Consider RbPb2Br4I, which has a band gap of around 2.94 eV. Rb2AgPS4 has a 2.6 eV band gap. RbV3Sb5 has no band gap: it is a metal. Rb2ZrCl4Br2 has a band gap of around 3.78 eV. The accepted value for the band gap of RbPb2Cl2Br3 is approximately 3.62 eV. Another example is Rb2Ag2GeSe4, with a band gap of 1.83 eV.